Co0.6Zn0.4Fe2O4 has a band gap of 1.32 eV. YFeO3 has a band gap of approximately 2.6 eV. It takes about 0.5 eV to lift an electron across the band gap of LuFe2O4. FeP2 is a narrow-gap material with a band gap of 0.37 eV. NaFe(WO4)2 (Eg = 2.3 eV) is a semiconductor. Fe3Se4 is metallic, so its band gap is 0 eV. The band gap of KFe2As2 is 0 eV, as it is metallic. FeSn is a metallic conductor, and has no band gap. The band gap of BaCsFe4As4 is 0 eV, as it is metallic. Fe is a metal (Eg = 0 eV).